LaPd₃
Band gap: 0 eV

Pd₅P₂
Band gap: 0 eV

cesium palladium(IV) bromide
Band gap: 1.6 eV

Rb₂PdC₂
Band gap: 2.77 eV

Ge₂Pd₂Yb
Band gap: 0 eV

BaPd(IO₃)₄
Band gap: 1.97 eV